Experimental results

Task: give the experimental result for NaZr2NiF11 (C2/m, 293 K).
Answer: unit cell 13.85 Å³ per atom

Q: What unit cell has been measured for Cd2H10C3Se2N2 (Cmc21)?
A: a = 20.666 Å, b = 6.89 Å, c = 6.751 Å, 12.65 Å³ per atom.